The gap of Tl3AsS4 is 1.8 eV. What is the gap of Tl3Y? It has none, as it is a metal. Take the gap of Tl2Sn(AsS3)2 to be 1.68 eV. The gap of TlMg is 0 eV, as it is metallic. $E_g$(Tl2Au4S3) = 1.63 eV. The gap of AuTl is 0 eV, as it is metallic. TlV6S8 has a gap of 0 eV. It is a metal. $E_g$(TlBiS2) = 0.4 eV. $E_g$(Tl2SnTe5) = 0.25 eV. Tl is a metal ($E_g$ = 0 eV).